| Compound | Eg (eV) |
|---|---|
| CsBe₂BO₃F₂ | 8.23 |
| BeSe | 4.2 |
| BeGeN₂ | 4.9 |
| Be₁₃Eu | 0 |
| NbBe₂ | 0 |
| CeBe₁₃ | 0 |
| RhBe₂ | 0 |
| Zn0.59Be0.41Se | 3.64 |
| BeTe | 2.8 |
| Cd0.9Be0.1Te | 1.72 |